Reported measurements

As measured, Fe0.98Rh1.02 (Pm-3m, film, 200 nm, calorimetric) is found to have a Debye temperature of 340 K.

Te2AuI (Pmma, calorimetric) was studied experimentally, and its Debye temperature equals 140 K.

Ti0.988Ni1.012 (P21/m, calorimetric) was studied experimentally, and its Debye temperature equals 351 K.

As measured, BaSn5 (P6/mmm, hexagonal, AlB2-derived variant, calorimetric) is found to have a Debye temperature of 182 K.

As measured, La2CuO4 (Cmce, calorimetric) is found to have a Debye temperature of 385 K.

BaPd2As2 (I4/mmm, ThCr2Si2-type tetragonal, calorimetric) was studied experimentally, and its Debye temperature equals 144 K.

FeGe (P213, cubic B20, calorimetric) was studied experimentally, and its Debye temperature equals 390 K.

As measured, Ti0.0833Hf0.0833Ta0.0833Nb0.75 (Im-3m, calorimetric) is found to have a Debye temperature of 244 K.

As measured, LaFeAsO (P4/nmm, in the orthorhombic, antiferromagnetic phase, from the low-temperature heat capacity, on single crystals) is found to have a Debye temperature of 320 K.

As measured, Zr2Ni (I4/mcm, elastic, 4.2 K) is found to have a Debye temperature of 198 K.

Os (P63/mmc) was studied experimentally, and its Debye temperature equals 500 K.

SrTiO3 (I4/mcm, calorimetric) was studied experimentally, and its Debye temperature equals 513 K.

Cu12Sb4S13 (I-43m, elastic) was studied experimentally, and its Debye temperature equals 201 K.

NaCu3Ru4O12 (Im-3, polycrystal, calorimetric) was studied experimentally, and its Debye temperature equals 529 K.

As measured, Ti4Ir2O (Fd-3m, ceramic, eta-carbide type, calorimetric) is found to have a Debye temperature of 372 K.

As measured, Co6Mo6C (Fd-3m, calorimetric) is found to have a Debye temperature of 481 K.

LaRhAl4Si2 (P4/mmm, tetragonal, isostructural to EuRhAl4Si2, calorimetric) was studied experimentally, and its Debye temperature equals 414 K.

ReB2 (P63/mmc, polycrystal, elastic, 300 K) was studied experimentally, and its Debye temperature equals 738 K.

As measured, LaIrAl4Si2 (P4/mmm, tetragonal, isostructural to EuIrAl4Si2, calorimetric) is found to have a Debye temperature of 421 K.

Nb0.15Ta0.85 (Im-3m, calorimetric) was studied experimentally, and its Debye temperature equals 255 K.

As measured, Mo3.5Re1.5Si3 (I4/mcm, calorimetric) is found to have a Debye temperature of 397 K.

LuB2Os3 (P6/mmm, polycrystal, calorimetric) was studied experimentally, and its Debye temperature equals 316 K.

Fe0.568Ni0.432 (Fm-3m, elastic) was studied experimentally, and its Debye temperature equals 410 K.

MnAlCu2 (Fm-3m, calorimetric) was studied experimentally, and its Debye temperature equals 330 K.

As measured, SrSi2 (P4132, polycrystal, elastic) is found to have a Debye temperature of 380 K.

As measured, Ba3ZnRu2O9 (P63/mmc, polycrystal, calorimetric) is found to have a Debye temperature of 390 K.

CaPd2As2 (I4/mmm, ThCr2Si2-type, collapsed tetragonal, calorimetric) was studied experimentally, and its Debye temperature equals 276 K.

SrPb3 (Pm-3m, by heat capacity, on a polycrystal) was studied experimentally, and its Debye temperature equals 135 K.

As measured, CsTh2Mn4P4N2 (I4/mmm, polycrystal, calorimetric) is found to have a Debye temperature of 273 K.

As measured, Ta4Pd3Te16 (C2/m, calorimetric) is found to have a Debye temperature of 149 K.

EuCo2Si2 (I4/mmm, calorimetric) was studied experimentally, and its Debye temperature equals 332 K.